Li4CdGe2S7 is characterized by a bandgap of about 3.6 eV.

For CsBiGeS4, $E_g$ = 2.28 eV.

The accepted value for the bandgap of Ca3GeO is approximately 0.8 eV.

Ti0.77Ge0.23O2 ($E_g$ = 3.03 eV) is a wide-gap material.

Sr2MnGe2OS6 has a 3.2 eV bandgap.

Take the bandgap of PbGeS3 to be about 2.57 eV.